(Al0.11Ga0.89)2O3's band gap is 4.88 eV. Ba2GaSe4 is a semiconductor with a band gap of 1.63 eV.